For CaMnGe2O6, the bandgap is approximately 3.44 eV. $E_g$(Cu2.10Zn1.02Ge0.77Si0.20Se4) = 1.41 eV. K2EuGeSe5 possesses a bandgap of approximately 1.84 eV. Consider Co2Ge3Te3, which has a bandgap of about 0.77 eV.